For ZrSe2, the band gap is 1.2 eV. GaTe0.6Se0.4 is characterized by a band gap of 1.78 eV. The band gap in La3Se4Cl amounts to around 1.75 eV. $E_g$(Lu2EuSe4) = 1.7 eV.